Take the bandgap of SrIr4In2Ge4 to be approximately 0.25 eV. The bandgap of SrB6 (1.0 eV) is narrower than that of Ba0.6Sr0.4TiO3 (3.1 eV). For Sr3Sc2Cu2Se2O5, the bandgap is 2.9 eV.